Values from experiment

| composition | ordered moment [μB], measured |
|---|---|
| LaCrGe3 (P63/mmc, hexagonal BaNiO3-type, for Cr) | 1.2 |
| AgFe2Mo3O12 (P-1, powder, triclinic, alpha-NaFe2(MoO4)3 type, for Fe, 5 K) | 4.6 |
| KCoF3 (P4/mmm, powder, for Co) | 3.3 |
| FePd (P4/mmm, extrapolated from room temperature to 0 K, by neutron diffraction, for Fe) | 3 |